The valence and conduction bands of YNMO are separated by about 1.68 eV. Co2MnGe is metallic, so its bandgap is 0 eV. The bandgap of manganese diboride is 0 eV, as it is metallic. Zn0.51Mn0.49Ga2Se4 (Eg = 2.38 eV) is a semiconductor.